WSe2 is a semiconductor. Its band gap is 1.2 eV. SrCdSnSe4 is a semiconductor. Its band gap is 1.54 eV. The valence and conduction bands of CsGaSe3 are separated by around 2.17 eV. The conduction band of Pb0.6Ge0.4Se lies 0.4 eV above its valence band. With a band gap of approximately 4.77 eV, CsH3(SeO3)2 is a wide-gap material. Consider RbSmGeSe4, which has a band gap of approximately 2.2 eV. BaCuSeF exhibits a band gap of 3.0 eV. The accepted value for the band gap of Tl2SiSe3 is 2.1 eV. Li2In2GeSe6 is a semiconductor. Its band gap is approximately 2.3 eV. CuInS0.4Se1.6's band gap is 0.99 eV.